| Crystal | Band-gap energy (eV) |
|---|---|
| Bi₄Cl₃IO₄ | 2.24 |
| Sn₂SbS₂I₃ | 1.5 |
| iron(III) iodate | 2.1 |
| potassium iodide | 6.2 |